Table 2. Band gap of some solids
Material	Eg (eV)
UCoSn	0
uranium trialuminide (UAl3)	0